The valence and conduction bands of BiPO4 (P21/c) are separated by around 3.85 eV. What is the gap of CaFeSeO (Pnma)? It is approximately 1.83 eV. Cs2Nb4O11 is a wide-gap material. Its gap is about 3.7 eV. The gap in DyMn2O5 amounts to around 1.78 eV.